What is the bandgap of BiMn2O5? It is 1.2 eV. Cs3Sb1.48Bi0.52Cl9 has a wider bandgap (2.83 eV) than PbBi4Te7 (0.2 eV). The bandgap of Ge3Bi2Te6 is about 0.24 eV. Another example is Li3Bi, with a bandgap of approximately 0.7 eV. For RbBiGeS4, E_g = 2.23 eV. SrPt2Bi2 is metallic, so its bandgap is 0 eV. For Rb3Bi2Br9, the bandgap is approximately 2.62 eV. Cs3Bi has a bandgap of around 0.5 eV. BiI3 is known to have a bandgap of about 1.7 eV.